Yttrium nickel borocarbide (YNi2B2C) is metallic, so its band gap is 0 eV.

With a band gap of 8.0 eV, benzene (C6H6) is an insulator.

Nb2AsC has a band gap of 0 eV. It is a metal.

Titanium silicocarbide (Ti3SiC2) has no band gap: it is a metal.

La2C2I2 is a metallic conductor, and has no band gap.

For Zr2SC, the band gap is zero.